The band gap in NaYbO2 amounts to 4.5 eV. ThNCl has a 3.79 eV band gap.